Na₃InP₂ exhibits a band gap of around 1.37 eV.

NaCl ($E_g$ = 8.7 eV) is an insulator.